$E_g$(LaS3Y) = 2.0 eV. Rh2Y3 is a metal ($E_g$ = 0 eV). Yttrium (Y) has no band gap: it is a metal. Y2Ni7 has no band gap: it is a metal. For Pd2YSn, the band gap is zero. What is the band gap of yttrium bismuthide? It has none, as it is a metal. CsHgYSe3 is known to have a band gap of 2.54 eV. What is the band gap of La0.75Y0.25? It has none, as it is a metal. Going from yttrium(III) oxide to YAB (YAl3(BO3)4), the band gap rises from 5.6 eV to 7.5 eV.